Experimental results

## BiTeI (Pnma, orthorhombic beta to tetragonal gamma): Pnma to P4/nmm, lower end of the range 15.8 to 17.2 GPa
Experimental results
value: 15.8 GPa

## YSb (Fm-3m, powder, 295 K): Resistance of the NaCl-type cell volume to applied pressure: zero-pressure bulk modulus, -V dP/dV, from room-temperature compression data (approximate; positive means the volume shrinks under pressure)
Experimental results
value: 58 GPa

## Zr (P63/mmc, polycrystal): Approximate hydrostatic pressure at which hcp (alpha) Zr begins to turn into the omega phase on loading (an onset, not the equilibrium pressure; complete at about 10.9 GPa)
Experimental results
value: 5.9 GPa

## AlAs (F-43m, 300 K): Threshold pressure on compression at 300 K at which zinc-blende AlAs turns into its opaque high-pressure phase (identified as NiAs type in later work); a forward threshold with large hysteresis, not the equilibrium pressure (±0.4 GPa)
Experimental results
value: 12.4 GPa

## NiPS3 (C2/m, powder, slipped monoclinic (HP-I) to trigonal (HP-II)): structural transition HP-I (C2/m) to HP-II (P-31m)
Experimental results
value: 27 GPa

## SnBr4 (P21/c): Approximate pressure at which, on compression, the ambient monoclinic molecular crystal of SnBr4 begins to transform to a second crystalline phase attributed to dimerisation of the molecules (the change is complete at 21.5 GPa)
Experimental results
value: 10.8 GPa

## Sb7Mo3 (Im-3m, 80 K): Zero-pressure bulk modulus B0 = -V dP/dV of cubic Mo3Sb7 at 80 K, from the shrinking of the lattice constant under hydrostatic pressure (diffraction runs reached about 17 GPa); positive means the cell contracts as pressure rises
Experimental results
value: 111.5 GPa

## ThGeO4 (I41/a, powder, scheelite, 300 K): scheelite to M-fergusonite, onset on compression (reversible)
Experimental results
value: 26 GPa

## YCrO4 (I41/amd, powder, zircon to scheelite, 300 K): first appearance of scheelite peaks on compression (coexistence up to 7 GPa)
Experimental results
value: 4.2 GPa

## BW (Cmcm, powder, 295 K): Zero-pressure bulk modulus, -V dP/dV, of orthorhombic WB (stabilised with 5% Ta on the W site) from its hydrostatic-equivalent compression curve to 52 GPa, second-order Birch-Murnaghan fit (B' fixed at 4)
Experimental results
value: 341 GPa

## AuI (P42/ncm, powder, 295 K): Resistance of tetragonal AuI to volume compression, -V dP/dV at zero pressure and room temperature (bulk modulus), from a third-order Birch-Murnaghan fit with B0' = 2.0 to volumes measured up to 3.3 GPa (pressure, not biaxial strain)
Experimental results
value: 18.1 GPa

## MnB2 (P6/mmm): Bulk modulus B0 of AlB2-type MnB2 from the fall of cell volume with pressure (equation-of-state fit to X-ray data reaching 42.6 GPa, pressure derivative B0' fixed at 4; uncertainty 3.7 GPa)
Experimental results
value: 169.9 GPa

## Pb (Fm-3m, fcc to hcp, 300 K): fcc to hcp on cold compression, approximate
Experimental results
value: 14 GPa

## MgF2 (P42/mnm, 300 K): Pressure at which rutile-type MgF2 transforms to the orthorhombic CaCl2-type phase on compression at 300 K, from the appearance of the soft Ag Raman mode
Experimental results
value: 9.9 GPa

## SiS2 (Ibam): Experimental pressure at which the tetragonal I-42d phase of SiS2 takes over; it is reached from ambient Ibam SiS2 not directly but through two monoclinic P21/c phases that appear at 2.8 and 3.5 GPa
Experimental results
value: 4 GPa

## Ga2S3 (Cc, powder, 295 K): Zero-pressure bulk modulus, -V dP/dV, from a third-order Birch-Murnaghan fit of volume against hydrostatic pressure (uncertainty 5 GPa; B' = 5)
Experimental results
value: 47 GPa

## CrOCl (Pmmn, orthorhombic Pmmn to c-unique monoclinic P112/n, 35 K): phase I to phase VI, from critical fit of angle gamma
Experimental results
value: 4.4 GPa

## La2O3 (P-3m1, powder): Zero-pressure bulk modulus B0 = -V dP/dV of A-type La2O3, from the fall of cell volume with pressure up to 9.7 GPa (Birch-Murnaghan fit with B0' = 9.8; uncertainty 5 GPa)
Experimental results
value: 102 GPa

## TaN (P-6m2, powder): Zero-pressure bulk modulus B0 = -V dP/dV of WC-type TaN, from a third-order Birch-Murnaghan fit to the unit-cell volume under compression up to 41 GPa (positive: the volume shrinks with pressure; the a axis shrinks more than the c axis)
Experimental results
value: 369 GPa

## Xe (Fm-3m, 295 K): Pressure at which fcc xenon begins to transform to hcp on compression at room temperature (first distinct hcp diffraction peaks; the two phases coexist above it)
Experimental results
value: 4.9 GPa

## Pb (Fm-3m): Approximate pressure at which fcc lead transforms to hcp on compression at room temperature
Experimental results
value: 14 GPa

## Na2S (Fm-3m, powder, 295 K): Approximate pressure at which cubic antifluorite Na2S transforms, on compression at room temperature, to the orthorhombic anticotunnite (PbCl2-type, Pnma) structure
Experimental results
value: 7 GPa

## CdS (F-43m, nanostructure): Approximate pressure at which ball-milled zinc-blende CdS nanoparticles transform to the rock-salt phase on compression (runs up to 11 GPa; higher than in bulk CdS)
Experimental results
value: 6 GPa

## SrFeO2 (P4/mmm, powder, infinite-layer): antiferromagnetic insulator to metal
Experimental results
value: 34 GPa

## In2Ge2O7 (C2/m, powder): Pressure above which thortveitite-type In2Ge2O7 transforms on compression from monoclinic C2/m to another monoclinic phase, P21/c, as seen by X-ray diffraction; reported as irreversible
Experimental results
value: 6.6 GPa

## ZnCu (Pm-3m, powder): Pressure at which beta-brass (CuZn) begins to transform to a new phase on compression, marked by extra X-ray diffraction peaks
Experimental results
value: 37 GPa

## Sr2RuO4 (I4/mmm, tetragonal layered perovskite, 4 K): uniaxial stress along [100] at the Lifshitz transition (negative = compression), Sample 1, independent force calibration
Experimental results
value: -0.6 GPa

## LiNbO3 (R3c, powder): Pressure at which R3c LiNbO3 transforms to a high-pressure phase on compression at room temperature (±3 GPa, non-hydrostatic above 13 GPa), turning from transparent to opaque; the new phase's space group was not determined, its pattern being only tentatively indexed as cubic
Experimental results
value: 30 GPa

## RbBr (Fm-3m, powder, 300 K): Isothermal bulk modulus of RbBr after the change from rocksalt to the CsCl-type structure, at zero pressure and 300 K, from an equation-of-state fit to measured volumes with K' = 5.28
Experimental results
value: 16.28 GPa

## NiS2 (Pa-3, cubic pyrite-type, 150 K): first-order insulator-to-metal transition at 150 K
Experimental results
value: 3 GPa

## CaC6 (R-3m, rhombohedral, 300 K): rhombohedral to higher-symmetry phase
Experimental results
value: 10 GPa

## TiO2 (P21/c, powder): Approximate pressure at which baddeleyite-type TiO2 (P21/c) transforms to the alpha-PbO2 type (Pbcn) as pressure is lowered at room temperature; the baddeleyite type persists above it (decompression value, not an equilibrium boundary)
Experimental results
value: 7 GPa